[measured] LaNiO3 (R-3c): Ni fraction x in LaNi(x)Ti(1-x)O3 below which Ti substitution turns the rhombohedral R-3c perovskite into the orthorhombic Pbnm one (that is, with more than 20% of the Ni replaced by Ti): value = 0.8 Ni fraction of B sites